| formula | unit cell, experimental |
|---|---|
| Y0.85Sc0.1Ni2 (F-43m, C15 superstructure (cubic Laves, Y vacancies)) | a = 14.29 Å |
| Ca3Si2O7 (Ima2) | a = 21.95 Å, b = 5.09 Å, c = 11.42 Å, 13.29 Å³ per atom |
| TiN (Fm-3m, film) | a = 4.234 Å |
| SnGeS3 (P21/c) | b = 10.22 Å, c = 6.873 Å |
| KB(CN)4 (I41/a) | a = 6.976 Å, c = 14.21 Å |
| PtC4S2I2 (C2/c, 293 K) | 33.04 Å³ per atom |
| CuZnP2O7 (C2/m) | a = 6.726 Å, b = 8.199 Å, c = 4.543 Å |
| C12H8Br2CuN4 (P-1, 298 K) | 12.29 Å³ per atom |